| Compound | Bandgap (eV) |
|---|---|
| titanium oxybromide | 1.65 |
| Sr₂CoGe₂S₆O | 2.77 |
| Cu₃O₄V | 1.17 |
| lanthanum oxide | 6.0 |
| bismuth orthotantalate (BiTaO₄) | 2.7 |
| dicalcium cuprate (Ca₂CuO₃) | 1.7 |